formula & method & unit cell \\
\hline
KH7C4O6 (Cc, 291 K) & experiment & 9.98 Å³ per atom \\
Ce2Ga12Ni (P4/nbm, 298 K) & experiment & a = 6.036 Å, c = 15.506 Å, 18.83 Å³ per atom \\